Ca3Ti2O7 possesses a band gap of 3.94 eV.

What is the band gap of CaSe? It is 3.85 eV.

CaB6 is a semiconductor. Its band gap is 1.0 eV.

CaSiN2 (orthorhombic)'s band gap is 4.16 eV.

The band gap in Ca2GdSbO6 amounts to about 4.7 eV.

Ca12Al14O33 exhibits a band gap of 7.0 eV.